Table 9. Band-gap energy of some solids
Material	E_g (eV)
Cd3As1.32P0.68	0.23
KCo2As2	0